Laboratory data

C (Fd-3m, film): Approximate frequency of the Ge-C local vibrational mode of substitutional carbon at the Ge-rich end of diamond-cubic C(1-x)Ge(x), with nominal carbon up to 7 at.% (x of 0.93 or more), only a small part of it substitutional | experimental | value 530 cm-1
Ga2O3 (R-3c, film): Frequency of the upper A2u infrared TO phonon of corundum Ga2O3 with 37% of Ga replaced by Al; up from 547.1 cm-1 with no Al, towards 582.4 cm-1 in Al2O3. Printed as 563.(7); the uncertain last digit is left off | experimental | value 563 cm-1
Cs2TeCl6 (Fm-3m): Raman frequency of the Eg asymmetric Te-halogen stretch with all Cl replaced by Br (Cs2TeBr6), down from 246 cm-1 in pure Cs2TeCl6 | experimental | value 152 cm-1
GaAs (F-43m, film): Frequency of the AlAs-like optical phonon that appears above the GaAs-like band in Al0.12Ga0.88As, i.e. GaAs with 12% of Ga replaced by Al; Raman peak from a (001) layer, seen alongside the GaAs-like LO mode (the frequency itself, not a shift) | experimental | value 370 cm-1
AgSbTe2 (P4/mmm, powder): Frequency of the lower of the two Raman modes of AgSbTe2 assigned to the cation-ordered R-3m structure (the P4/mmm structure has no Raman-active mode) | experimental | value 114.7 cm-1
CdSe (F-43m, nanostructure, 0.9 nm, 77 K): Raman frequency of the CdSe-like LO phonon with 50% of the Se replaced by S, down from 203.7 cm-1 in pure CdSe (0.9 nm nanoplatelets, 77 K) | experimental | value 196.1 cm-1
TaSe2 (R3m, 3-layer polytype, film, 1 layer): Size of the shift of the in-plane (E2g-type) Raman mode between monolayer TaSe2 (217 cm-1) and bulk-like 3R flakes; reported as a red shift from monolayer to bulk, though one sentence of the source gives the opposite direction | experimental | value 7.4 cm-1
SiO2 (P3121): Frequency of the second-lowest A1 Raman line of alpha-quartz with 93.3% of Si replaced by Ge, at room temperature; down from 353.6 cm-1 in pure SiO2, and above the 261.1 cm-1 of pure GeO2 | experimental | value 265.1 cm-1
GaP (F-43m, nanostructure): Room-temperature frequency of the E2(high) Raman mode that appears when GaP has the wurtzite structure and is absent in zinc blende | experimental | value 355.8 cm-1
SiO2 (P3121): Frequency of the highest alloy-induced Si-O-Ge bridge Raman line in alpha-quartz with 93.3% of Si replaced by Ge, at room temperature. The line is absent from pure SiO2 and GeO2, and moves down slightly as Ge increases | experimental | value 1024.5 cm-1
GaS (P63/mmc, 3-layer polytype, film): Drop in frequency of the high-frequency in-plane (E symmetry) Raman mode of GaS on going from the P63/mmc (2H) phase, 295 cm-1, to the rhombohedral R-3m phase, 290 cm-1; positive means lower in R-3m | experimental | value 5 cm-1
Ba2LaNbO6 (C2/m, powder, 83 K): Energy of the Mn4+ 4A2 -> 4T2 excitation band (the dopant's octahedral crystal-field splitting 10Dq, measured up from its ground state) in Ba2LaNbO6 with 1% Mn on the Nb site, at 83 K | experimental | value 20062 cm-1
ZrGeO4 (I41/a): Raman position of the GeO4 rotation (librational) band in ZrGeO4 with 10-15% Ti substituted on the Ge site; Ti lowers it from 295.3 cm-1 in the undoped crystal | experimental | value 286.2 cm-1
InAs (P63mc, nanostructure, in the basal plane): Frequency of the local vibrational mode of an isolated Si atom on an In site in wurtzite InAs, for vibration perpendicular to the c axis (the mode's absolute wavenumber, not a shift) | experimental | value 360 cm-1
HgTe (F-43m, 300 K): Frequency (not a shift) of the strongest component of the HgTe-like TO phonon band in n-type Hg1-xCdxTe with x = 0.20, at 300 K | experimental | value 122.6 cm-1
HfN (Fm-3m): Upper acoustic-band Raman peak (longitudinal Hf vibrations near the zone boundary) under 32 GPa of compression without a pressure medium; up from 169 cm-1 at zero pressure | experimental | value 187 cm-1
PbI2 (P-3m1, nanostructure, 9 layers): Approximate frequency of the A1g Raman mode (out-of-plane iodine vibration) in a nine-layer PbI2 sheet; reported as about the same as in two layers and the bulk | experimental | value 96 cm-1
InCuSe2 (I-42d, film): Raman frequency of the totally symmetric A1 mode in the CuAu-ordered (P-4m2) modification of CuInSe2, about 10 cm-1 higher than the 175 cm-1 A1 mode of chalcopyrite CuInSe2 | experimental | value 185 cm-1
NiS2 (Pa-3, 295 K): Room-temperature frequency of the Ag S-S stretching mode in NiS1.42Se0.58, down from 477.80 cm-1 in pure NiS2 | experimental | value 461.98 cm-1
SiO2 (P3121): Frequency of the highest alloy-induced Si-O-Ge bridge Raman line in alpha-quartz with 95.6% of Si replaced by Ge, at room temperature. The line is absent from pure SiO2 and GeO2, and moves down slightly as Ge increases | experimental | value 1023.1 cm-1
WSe2 (P63/mmc, film, 1 layer, 5 K): Raman frequency of the lower of the two peaks into which the out-of-plane A1' mode of monolayer WSe2 (250 cm-1 without Te) splits when 4% of the Se is replaced by Te, at 5 K | experimental | value 244 cm-1